Table 1. Band gap of some solids
Material	E_g (eV)
Ti₂AlC	0
Bi₁₂TiO₂₀	3.1
CsTi0.5W1.5O6	3.5
Er₂Ti₂S₂O₅	1.94